[lab-measured] Sr2IN (R-3m, 150 K): unit cell = a = 4 Å, c = 23.05 Å, 26.7 Å³ per atom
[lab-measured] Mn3.05Ge0.95 (P63/mmc, 300 K): unit cell = a = 5.34 Å, c = 4.31 Å